CaPt3P
Band gap: 0 eV

TlSbP2S6
Band gap: 2.34 eV

MoP2
Band gap: 0 eV

K2Ce(PO4)2
Band gap: 2.46 eV

Li3InP2
Band gap: 1.99 eV

P (black)
Band gap: 0.3 eV

KP15
Band gap: 1.8 eV

KAg2PS4
Band gap: 2.92 eV

BaPtP
Band gap: 0 eV

CsAgPSe3
Band gap: 2.55 eV